Laboratory data

LiMn2O4 (Fd-3m, for x below 0.4 in Li1-xMn2O4, by measurement in a battery electrolyte, for Li) by measurement -> electrode voltage 4 V